| Material | Band-gap energy (eV) |
|---|---|
| CdSiAs₂ | 1.55 |
| Y6Si2.5S14 | 2.4 |
| CeNi₉Si₄ | 0 |
| MgSiO₃ | 8.8 |
| Mg0.457Mn0.543SiN2 | 3.6 |
| SiHO0.14 | 2.47 |